Bandgap
- PdSSe: 0.65 eV
- Ag1.5Cu1.5PS4: 2.37 eV
- Cs2SnS14: 2.44 eV
- InCuSnS4: 1.52 eV